Experimental results

Measurements on Fe2.9GeTe2 (P63/mmc, hexagonal layered, for Fe, 1.5 K) yield an ordered moment of 1.56 μB.
By experiment, one obtains for NdCrO4 (I41/amd, at 2 K, by neutron diffraction, on a powder, for Nd) an ordered moment of 0.62 μB.
By experiment, one obtains for CaV2O4 (P21/c, monoclinic distorted CaFe2O4-type, for V, 6 K) an ordered moment of 1.01 μB.
By experiment, one obtains for LaCo4Ga (P6/mmm, for Co, 293 K) an ordered moment of 1.2 μB.
By experiment, one obtains for Cr2Te3 (P-31c, the largest of three Cr sites, by neutron scattering, on a single crystal, for Cr) an ordered moment of 2.78 μB.
By experiment, one obtains for Ca2Mn3O8 (C2/m, give or take 0.2, the larger of two Mn sites' moments, at 4 K, by neutron diffraction, on a powder, for Mn) an ordered moment of 2.5 μB.
Measurements on NdMnO3 (Pnma, powder, for Nd, 1.5 K) yield an ordered moment of 1.2 μB.
By experiment, one obtains for NdInO3 (Pnma, powder, for Nd, 0.28 K) an ordered moment of 2.9 μB.
Measurements on PrMgPb (I4/mmm, powder, for Pr, 2 K) yield an ordered moment of 1.8 μB.
Measurements on TbAsRuO (P4/nmm, at 1.5 K, by neutron diffraction, on a powder, for Tb) yield an ordered moment of 5.76 μB.
Measurements on Ba2IrO4 (I4/mmm, for Ir) yield an ordered moment of 0.34 μB.
Measurements on ErMgPb (I4/mmm, powder, for Er, 2 K) yield an ordered moment of 7.61 μB.